| Material | Band-gap energy (eV) |
|---|---|
| EuZrS3 | 1.09 |
| Zr5Sn3 | 0 |